| composition | value [GPa], lab-measured |
|---|---|
| BaF2 (Fm-3m, fluorite to cotunnite, 300 K): fluorite to cotunnite-type | 3 |
| K2Ca(CO3)2 (R-3m, 298 K): Hydrostatic pressure (compression, not biaxial strain) at which the trigonal R-3m structure turns into a monoclinic C2/m one with tilted carbonate groups, at 298 K | 6.3 |
| Cd(GaS2)2 (I-4): Hydrostatic pressure up to which the direct band gap rises continuously from its ambient 3.46 eV; it falls from 10 GPa onward | 8.4 |
| Si (Ia-3, powder): Zero-pressure bulk modulus of silicon in the open-framework orthorhombic Cmcm phase (Si24): 91(2) GPa with B0' = 5.3(5). The value is the modulus of the Cmcm phase itself, not a difference from BC8 (Ia-3) silicon | 91 |